formula & method & unit cell \\
\hline
KCu4S3 (P4/mmm) & experiment & c = 9.262 Å \\
AgBi(PS3)2 (P-1, 298 K) & experiment & a = 6.383 Å, b = 7.144 Å, c = 9.537 Å \\
C10H10S (P-1, 300 K) & experiment & 10.03 Å³ per atom \\
AsS (P21/c, 293 K) & experiment & 25.03 Å³ per atom \\
FeBO3 (R-3c) & experiment & a = 4.626 Å, c = 14.493 Å, 8.95 Å³ per atom \\
Li2CoNiO4 (R-3m) & experiment & a = 2.843 Å, c = 14.105 Å \\
CsBaAsS4 (Pnma, 220 K) & experiment & a = 11.907 Å, b = 6.918 Å, c = 10.034 Å, 29.52 Å³ per atom \\
Li3Ag2Ge3 (P42/nnm) & experiment & a = 6.169 Å, c = 6.213 Å, 14.78 Å³ per atom \\
CdSnO3 (R-3) & experiment & a = 5.453 Å, c = 14.96 Å \\
PuH3 (P63/mmc) & experiment & a = 3.78 Å \\
NpAs (Fm-3m) & experiment & a = 5.822 Å, 24.67 Å³ per atom \\
Sr2CoWO6 (P21/c, powder, 2 K) & experiment & a = 5.613 Å \\
K2Ge8O17 (Pnma, 293 K) & experiment & a = 13.371 Å, b = 8.8 Å, c = 13.372 Å, 14.57 Å³ per atom \\
La4Os6O19 (I23) & experiment & a = 9.05 Å, 12.78 Å³ per atom \\
MgPt3 (P4/mmm) & experiment & a = 3.88 Å, c = 3.72 Å, 14.00 Å³ per atom \\
Pt0.5Ag0.5 (Fm-3m, nanostructure) & experiment & a = 3.996 Å \\
NdGa2 (P6/mmm) & experiment & a = 4.283 Å, c = 4.284 Å, 22.69 Å³ per atom \\
AlP3O9 (P21/c, 296 K) & experiment & 13.98 Å³ per atom \\
Zn4B6O13 (I-43m, 200 K) & experiment & a = 7.474 Å, 9.08 Å³ per atom \\
Cr2O3 (R-3c, 298 K) & experiment & a = 4.958 Å, c = 13.59 Å, 9.64 Å³ per atom \\
Na3PuO4 (Fmmm, 298 K) & experiment & a = 6.651 Å, b = 9.634 Å, c = 13.303 Å, 13.32 Å³ per atom \\
ZnH2(CO)4 (C2/c, powder, 298 K) & experiment & a = 8.241 Å, b = 5.213 Å, c = 11.441 Å \\
PrB5BrO11 (P21/c, 100 K) & experiment & 14.56 Å³ per atom \\
ThNiSn (F-43m) & experiment & a = 6.544 Å, 23.35 Å³ per atom \\
Ag2Se (P212121) & experiment & a = 4.333 Å, b = 7.062 Å, c = 7.764 Å, 19.80 Å³ per atom \\
TlV3O8 (P21/m) & experiment & b = 8.423 Å \\
BaHBr (P4/nmm, powder) & experiment & a = 4.532 Å \\
C5H11BrN2O (P-1, 112 K) & experiment & 9.05 Å³ per atom \\
C16H24Cl4N2Pd (C2, 296 K) & experiment & 11.40 Å³ per atom \\
TiVO3 (R-3c) & experiment & c = 13.993 Å \\
CeRu4P12 (Im-3, polycrystal) & experiment & a = 8.042 Å \\
Fe(Al0.092Ga0.908)3 (P42/mnm) & experiment & a = 6.264 Å, c = 6.552 Å \\